How wide is the bandgap in copper diphosphide (CuP2)? It's 1.55 eV. Another example is ScV0.5P0.5O4, with a bandgap of 3.46 eV. For AsP, Eg = 0.23 eV. Ca5(PO4)2(SiO4) exhibits a bandgap of around 5.16 eV.